Experimental results

| formula | unit cell, lab-measured |
|---|---|
| La4Cu3MoO12 (Pm, 153 K) | 14.90 Å³ per atom |
| Cs2SnCl6 (Fm-3m, powder, cubic vacancy-ordered perovskite) | a = 10.372 Å |
| GdSnPd (Pnma) | a = 7.254 Å, b = 4.608 Å, c = 7.925 Å, 22.08 Å³ per atom |
| CdH2C4N2O2 (C2/c, 100 K) | 10.46 Å³ per atom |